Measured properties

Q: What band gap has been measured for K2Cd(SeO3)2 (R-3m, powder, UV-vis diffuse reflectance)?
A: 4.77 eV.

Q: What band gap has been measured for Ga2O3 (C2/m, monoclinic beta, optical transmission, 300 K)?
A: 4.68 eV.

Q: What band gap has been measured for Zn2InGaO5 (P63/mmc, powder, optical gap)?
A: 3.23 eV.

Q: What band gap has been measured for Cu1.1Al0.9Se1.9 (I-42d, unpolarised optical transmission edge, 295 K)?
A: 2.61 eV.

Task: give the experimental result for Cd0.99In0.01Se (P63mc, film, photoluminescence, 50 K).
Answer: band gap 1.78 eV

Task: give the experimental result for Cu2ZnGeS1.08Se2.92 (I-4, external quantum efficiency edge).
Answer: band gap 1.5 eV

Q: What band gap has been measured for In2FeS4 (Fd-3m, optical transmission, 80 K)?
A: 1.45 eV.

Task: give the experimental result for Cu0.85Fe0.15O (C2/c, doped, monoclinic tenorite, UV-visible transmittance, 300 K).
Answer: band gap 2.31 eV